Laboratory data

Q: What unit cell has been measured for Na2CdH4(SO5)2 (P21/c)?
A: a = 5.908 Å, b = 13.033 Å, c = 5.567 Å.

Q: What unit cell has been measured for C5H6O4 (P-1, 295 K)?
A: 9.93 Å³ per atom.

Task: give the experimental result for CeGaGe (I41md, powder, LaPtSi-type tetragonal, 300 K).
Answer: unit cell a = 4.291 Å, c = 14.576 Å

Task: give the experimental result for HfV2O7 (Pa-3).
Answer: unit cell a = 8.753 Å, 16.77 Å³ per atom

Task: give the experimental result for Rb2NaMoF6 (Fm-3m, powder).
Answer: unit cell a = 8.63 Å

Q: What unit cell has been measured for BaPt2 (Fd-3m, powder)?
A: a = 7.92 Å.

Q: What unit cell has been measured for Mg0.9234Cd0.0766O (Fm-3m)?
A: a = 4.28 Å.

Q: What unit cell has been measured for LiGaI3 (P21/m)?
A: 34.32 Å³ per atom.

Q: What unit cell has been measured for AuCl (I41/amd)?
A: a = 6.734 Å, c = 8.674 Å.

Q: What unit cell has been measured for Th2Ni17 (P63/mmc)?
A: a = 8.37 Å, c = 8.14 Å, 13.00 Å³ per atom.

Q: What unit cell has been measured for Ti0.425Zr0.575O2 (Pbcn)?
A: a = 4.849 Å, b = 5.463 Å, c = 5.046 Å.

Q: What unit cell has been measured for InFeO3 (P63/mmc, powder, 298 K)?
A: a = 3.326 Å, c = 12.191 Å.

Task: give the experimental result for Th3As4 (I-43d).
Answer: unit cell a = 8.842 Å

Task: give the experimental result for NpAl3 (Pm-3m).
Answer: unit cell a = 4.262 Å

Q: What unit cell has been measured for Ce3Sb5Pd6 (Pmmn)?
A: a = 4.459 Å, b = 13.481 Å, c = 10.05 Å, 21.58 Å³ per atom.

Q: What unit cell has been measured for CHN2 (P21/c, 100 K)?
A: 10.18 Å³ per atom.

Task: give the experimental result for LaF3 (P-3c1, trigonal tysonite (LaF3 type), 293 K).
Answer: unit cell a = 7.186 Å, c = 7.354 Å

Task: give the experimental result for Li7VN4 (P-43n).
Answer: unit cell a = 9.606 Å, 9.23 Å³ per atom

Q: What unit cell has been measured for CsNbTeO6 (Fd-3m)?
A: a = 10.277 Å.

Task: give the experimental result for Sc2BeIr5B2 (P4/mbm).
Answer: unit cell a = 9.27 Å, c = 2.968 Å

Q: What unit cell has been measured for LiMoS2 (P-1)?
A: 15.02 Å³ per atom.

Task: give the experimental result for Rb2MoSeO6 (Pnma).
Answer: unit cell a = 7.805 Å, b = 6.188 Å, c = 14.405 Å, 17.39 Å³ per atom

Task: give the experimental result for Nb0.765B2 (P6/mmm, 295 K).
Answer: unit cell a = 3.104 Å, c = 3.317 Å

Q: What unit cell has been measured for Bi2Pt (Pa-3, powder, 298 K)?
A: a = 6.7 Å.

Q: What unit cell has been measured for CaC6 (R-3m, rhombohedral stage-1 graphite intercalation compound, hexagonal setting)?
A: a = 4.333 Å, c = 13.572 Å.

Q: What unit cell has been measured for H2C2IF3 (I41/a, 100 K)?
A: a = 20.22 Å, c = 4.738 Å, 15.14 Å³ per atom.

Q: What unit cell has been measured for CeHSO5 (P21/c, 293 K)?
A: 11.77 Å³ per atom.

Q: What unit cell has been measured for HfTe5 (Cmcm)?
A: a = 3.974 Å, b = 14.492 Å, c = 13.73 Å, 32.95 Å³ per atom.

Task: give the experimental result for K2OsCl4O2 (I4/mmm).
Answer: unit cell a = 6.99 Å, c = 8.75 Å, 23.75 Å³ per atom

Q: What unit cell has been measured for Co0.92Pd1.08Zn11 (I-43m, 293 K)?
A: a = 9.051 Å.

Q: What unit cell has been measured for TlAsSe2 (P21/c, 293 K)?
A: 27.29 Å³ per atom.

Q: What unit cell has been measured for YCuSb2 (P4/nmm, polycrystal)?
A: a = 4.258 Å, c = 9.893 Å.